| Compound | E_g (eV) |
|---|---|
| BeSe | 4.2 |
| Be2SiO4 | 8.5 |
| CeBe13 | 0 |
| ThBe13 | 0 |
| Be0.6Zn0.4O | 5.01 |
| NbBe2 | 0 |